Li₄CdGe₂S₇ is a wide-gap material with a bandgap of around 3.6 eV.

LiSi₂N₃ is an insulator with a bandgap of around 6.4 eV.

Li₂GeTeO₆ has a wider bandgap (4.65 eV) than Li₂CuMo₂O₈ (1.54 eV).